compound	value (lab-measured) [K]
B2Mo (P6/mmm): Superconducting transition temperature (90% of normal-state resistivity) of AlB2-type MoB2 under a pressure of 109.7 GPa	32.4
CrBr3 (R-3, film, 73 nm): Ferromagnetic ordering (Curie) temperature of a 73 nm thick CrBr3 flake, taken where the hysteresis disappears; the same as the quoted bulk value	37
Mn3Pt (Pm-3m, powder): Temperature of the first-order transition, on heating, from the triangular (120°) antiferromagnetic ground state to a collinear antiferromagnetic order with a doubled magnetic cell (±10 K)	365
La(MnGe)2 (I4/mmm): Curie temperature (onset of net ferromagnetism) of Fe-free LaMn2Ge2, the x = 0 end of the LaMn2-xFexGe2 series, along which it falls continuously with Fe content	325